Consider CuSe3Br, which has a band gap of 2.0 eV.

Nb8Cu2O21's band gap is about 1.65 eV.

The accepted value for the band gap of Cu3GdS3 is 1.62 eV.

The conduction band of Ti0.99Cu0.01O2 lies around 3.08 eV above its valence band.

YCuOSe possesses a band gap of about 2.58 eV.

KHfCuSe3 exhibits a band gap of 1.3 eV.